What is the band gap of GdSF? It is about 2.53 eV. The conduction band of Gd₂SiO₅ lies 5.95 eV above its valence band.